Y₃GaO₆ and YPO₄ have bandgaps of 5.49 and 8.1 eV, respectively.